Take the band gap of CsCl to be 8.3 eV. Cs2Cr3As3 is a metal (Eg = 0 eV). With a band gap of about 3.5 eV, CsZn0.25W1.75O6 is a wide-gap material. Cs2Ga2S5 is a semiconductor whose band gap is around 2.91 eV. Cs3Sb2I9 has a 2.04 eV band gap. Cs3Sb1.86Bi0.14Cl9 has a 2.88 eV band gap.